Laboratory data

As measured, C15H16NO (P-1, 293 K) is found to have a unit cell of 9.14 Å³ per atom.
Sc0.5Lu0.5AuSn (F-43m) was studied experimentally, and its unit cell equals a = 6.491 Å.
Y10Ir1.09Cd2.91 (P63/mmc) was studied experimentally, and its unit cell equals a = 9.642 Å.
Ba2Ni9B6 (R-3c) was studied experimentally, and its unit cell equals a = 10.029 Å, c = 14.533 Å, 12.41 Å³ per atom.
TlSbS2 (P-1) was studied experimentally, and its unit cell equals a = 6.123 Å, b = 6.293 Å, c = 11.838 Å.
Cd7P4H2Se2O22 (P21/c, 293 K) was studied experimentally, and its unit cell equals 13.00 Å³ per atom.
As measured, TaNbCr2O8 (P42/mnm) is found to have a unit cell of a = 4.646 Å, c = 3.018 Å.
C6Br3O2 (P21/c, 172 K) was studied experimentally, and its unit cell equals 17.06 Å³ per atom.
LaPtSi (I41md, powder) was studied experimentally, and its unit cell equals a = 4.247 Å, c = 14.515 Å.
As measured, GaMo3 (Pm-3n, 35 K) is found to have a unit cell of a = 4.938 Å, 15.05 Å³ per atom.
As measured, Zr3Ga2 (P4/mbm) is found to have a unit cell of a = 7.349 Å, c = 3.692 Å, 19.94 Å³ per atom.
Ta2Se (P4/nmm) was studied experimentally, and its unit cell equals a = 3.375 Å, c = 9.832 Å.
As measured, BaN2 (C2/c, 295 K) is found to have a unit cell of 18.37 Å³ per atom.
BH8C2N (P-1, 103 K) was studied experimentally, and its unit cell equals 8.20 Å³ per atom.
As measured, CeCo4B (P6/mmm) is found to have a unit cell of a = 5.005 Å, c = 6.932 Å, 12.53 Å³ per atom.
NaNiF3 (Pnma, powder) was studied experimentally, and its unit cell equals a = 5.529 Å.
PrZn3P3 (P63/mmc) was studied experimentally, and its unit cell equals a = 4.038 Å, c = 19.942 Å, 20.11 Å³ per atom.
Zr2Ni0.5Fe0.5 (I4/mcm) was studied experimentally, and its unit cell equals a = 6.448 Å, c = 5.428 Å.
ZrF4 (P42/m, 293 K) was studied experimentally, and its unit cell equals a = 7.896 Å, c = 7.724 Å, 12.04 Å³ per atom.
AgIn5S8 (Fd-3m, powder) was studied experimentally, and its unit cell equals a = 10.827 Å.
As measured, K4BaU3O12 (Im-3m) is found to have a unit cell of a = 8.723 Å, 16.59 Å³ per atom.
As measured, GdPd2Pb (Fm-3m) is found to have a unit cell of a = 6.81 Å.
SiBr4 (P21/c, powder, 147 K) was studied experimentally, and its unit cell equals a = 10.132 Å, b = 6.7 Å, c = 10.239 Å.
As measured, MnGePd (P-62m) is found to have a unit cell of a = 6.639 Å, c = 3.577 Å, 15.17 Å³ per atom.
As measured, NdMn12 (I4/mmm) is found to have a unit cell of a = 8.66 Å, c = 4.81 Å, 13.87 Å³ per atom.
BaH2O2 (Pnma, 200 K) was studied experimentally, and its unit cell equals a = 10.979 Å, b = 16.432 Å, c = 7.078 Å, 12.77 Å³ per atom.
As measured, LiCaGe2 (Pnma) is found to have a unit cell of a = 8.07 Å, b = 3.93 Å, c = 10.77 Å, 21.35 Å³ per atom.
Na2P2PbO7 (P-1) was studied experimentally, and its unit cell equals 13.46 Å³ per atom.
As measured, ZnTe6O13 (R-3, 86 K) is found to have a unit cell of a = 10.128 Å, c = 18.948 Å, 14.03 Å³ per atom.
SnSe (Pnma, ceramic, orthorhombic GeS-type layered (gamma phase), Pnma setting, 300 K) was studied experimentally, and its unit cell equals a = 11.5 Å, b = 4.15 Å, c = 4.44 Å.
Li3ScB2O6 (P21/c, 293 K) was studied experimentally, and its unit cell equals 9.69 Å³ per atom.
As measured, C16H10HgN4O2 (P-1, 85 K) is found to have a unit cell of a = 4.555 Å, b = 7.537 Å, c = 10.635 Å.